For Sr2CuO3, the band gap is around 1.5 eV. The band gap of Sr2CaMoO6 (2.7 eV) is narrower than that of Sr2ZnGe2OS6 (3.3 eV). It takes around 4.7 eV to lift an electron across the band gap of SrGa2O4.